The bandgap in Ta2NiS5 amounts to 0.27 eV.

The bandgap of NiTi is 0 eV, as it is metallic.

Pt0.5Ni0.5 has no bandgap: it is a metal.

InNi3 has no bandgap: it is a metal.